Cu2.03Zn1.04Ge0.66Si0.31Se4
Forbidden gap: 1.47 eV

nickel monosilicide
Forbidden gap: 0 eV

Sc₅Si₃
Forbidden gap: 0 eV

MgPtSi
Forbidden gap: 0 eV

copper zinc silicon sulfide (Cu₂ZnSiS₄)
Forbidden gap: 3.04 eV

trinickel silicide
Forbidden gap: 0 eV